Reported measurements

- GaN (P63mc, film): Miscibility limit of P in GaN1-xPx layers grown by gas-source MBE: GaP-rich clusters separate out beyond this average P fraction x. A growth limit, not an equilibrium solubility: value (experimental) 0.015 P fraction x on the N site